The band gap is 4.08 eV for SnI2(O3F)2, 3.5 eV for CdI2, 3.1 eV for Ba1.8H2.6I and 1.22 eV for Sn2SbSe2I3.